NaSbSe₂
Band gap: 1.3 eV

ScNiSb
Band gap: 0.38 eV